Sr3AlSb3 (E_g = 0.7 eV) is a semiconductor.

CuGa0.3Al0.7O2 has a 2.1 eV bandgap.

AlF3 has a bandgap of around 11.0 eV.

LiAlSe2 (E_g = 3.6 eV) is a wide-gap material.